Table 6. Band-gap energy of some solids
Material	$E_g$ (eV)
CsHfCuSe₃	1.2
Cs₂TiBr₆	1.8
Cs2SnI0.43Cl5.57	3.32
Cs₂Au₂I₆	1.31
CsTl0.9Cl3	2.5
Cs₄GeP₄Se₁₂	2.0